| Material | Bandgap (eV) |
|---|---|
| SrSnO3 | 4.16 |
| Sr2SnS5 | 2.38 |
| SnS0.4Se1.6 | 1.41 |
| Sn2SbS2I3 | 1.5 |